Pb2WO5 (C2/m) has a forbidden gap of approximately 3.9 eV. Ag7PbP3S12 is a semiconductor whose forbidden gap is approximately 2.09 eV.